Band gap
- ZnBi12O20: 2.69 eV
- Si4Al2O2N6: 6.2 eV
- GdNbO4: 4.93 eV
- AlPO4: 8.1 eV
- NaOsO3: 0.1 eV
- V5O9: 0.2 eV
- LiTaO3: 4.7 eV
- TiOF2: 2.97 eV
- Ba5Ta4O15: 3.9 eV
- TmCrO3: 3.29 eV